Take the band gap of TlFeSe2 to be about 0.68 eV. Consider Tl2Ge2Se5, which has a band gap of 2.0 eV. Tl2Mn2O7 possesses a band gap of about 1.6 eV. Thallium monosulfide (TlS) is a semiconductor whose band gap is 0.9 eV. Tl6SI4 is a semiconductor whose band gap is 2.04 eV. Thallium arsenic selenide (Eg = 1.3 eV) is a semiconductor. CdTl2Se4 is a semiconductor whose band gap is 0.84 eV. For Tl2Hg3S4, the band gap is about 2.05 eV. Tl4PbSe3 exhibits a band gap of 0.34 eV. It takes around 0.4 eV to lift an electron across the band gap of thallium bismuth disulfide.